For CsBiC4, the bandgap is zero.

What is the bandgap of caesium auride? It is approximately 2.5 eV.

It takes 6.2 eV to lift an electron across the bandgap of cesium iodide.

Cesium antimony chloride possesses a bandgap of approximately 3.0 eV.

For dicesium telluride, the bandgap is approximately 3.3 eV.

For Cs2Au2Br6, $E_g$ = 1.6 eV.